| Compound | Bandgap (eV) |
|---|---|
| Li0.95Zn0.05Ge1.95Ga0.05N3 | 3.81 |
| Ca₂Si₅N₈ | 4.96 |
| Mn₃AlN | 0 |
| C₄H₁₀N₂O₄ | 5.1 |